BeAl₂O₄
Forbidden gap: 9.0 eV

Ti₃Al
Forbidden gap: 0 eV

AgAlS₂
Forbidden gap: 3.13 eV

Al₄SiC₄
Forbidden gap: 2.5 eV

Mn₂AlB₂
Forbidden gap: 0 eV

Al0.66In1.34Se3
Forbidden gap: 2.2 eV

VAl(TeO₄)₂
Forbidden gap: 2.9 eV

ThAl₃
Forbidden gap: 0 eV

Al0.44In0.56P
Forbidden gap: 2.33 eV

NaAl(MoO₄)₂
Forbidden gap: 4.5 eV